The accepted value for the band gap of K3Sm(AsS4)2 is 2.2 eV.

The valence and conduction bands of potassium lead chloride are separated by approximately 4.79 eV.

KHgAs ($E_g$ = 0.14 eV) is a narrow-gap material.

The accepted value for the band gap of KLaGeS4 is 3.4 eV.

KSb5S8 possesses a band gap of 1.82 eV.

Consider potassium iodoplatinate (K2PtI6), which has a band gap of 1.36 eV.

How wide is the band gap in K2HC3N3O3? It's about 4.94 eV.

For K2La2Ti3O10, the band gap is 3.6 eV.

The band gap of KCu4S3 is 0 eV, as it is metallic.

The band gap of potassium tetrachloropalladate(II) is about 1.83 eV.